It takes 1.8 eV to lift an electron across the bandgap of europium(II) selenide. For Cu2ZnSn0.8Si0.2Se4, the bandgap is approximately 1.3 eV. It takes about 3.81 eV to lift an electron across the bandgap of strontium monoselenide (SrSe). La₃Se₄ is a metal (E_g = 0 eV). The bandgap is 2.55 eV in Ga₄SnSe₇, against 1.28 eV in Y4O4Se2.83.